Reported measurements

- Ba3Cu2Cl2O4 (Pmma, by magnetisation measurements): direction of the moments (experimental) along the 6.55 Å axis
- PrCo2Si2 (I4/mmm, of the Pr moments, for Pr): direction of the moments (experimental) along c
- NaNiO2 (C2/m, by neutron diffraction): direction of the moments (experimental) 80° from the plane of the nickel layers
- HoRh4B4 (P42/nmc, at 1.7 K, by neutron diffraction, on a powder): direction of the moments (experimental) along c
- U2Fe3Ge (P63/mmc, of the U moments, by magnetisation measurements, on a single crystal, for U): direction of the moments (experimental) in the basal plane
- Nd2CuO4 (I4/mmm, of the Cu moments, in a noncollinear pattern, for Cu): direction of the moments (experimental) along [100] and [010]
- FePSe3 (R-3, by neutron diffraction): direction of the moments (experimental) along c
- Fe2TeO6 (P42/mnm, at 3 K, by neutron diffraction, on a polycrystal): direction of the moments (experimental) along c